Experiment gives K3HS2O8 (C2/c, 12 K) a unit cell of 13.8 Å³ per atom.